{"formula": "BaSi2O5 (Pnma, at 656 nm, middle principal value)", "source": "lab-measured", "refractive index": 1.61}
{"formula": "KCl (Fm-3m, at 600 nm)", "source": "lab-measured", "refractive index": 1.4896}
{"formula": "Bi12TiO20 (I23)", "source": "lab-measured", "refractive index": 2.56}
{"formula": "Mg0.029Hf0.029Al0.942N (P63mc, at 400 nm, wurtzite, in the basal plane, 300 K)", "source": "lab-measured", "refractive index": 2.196}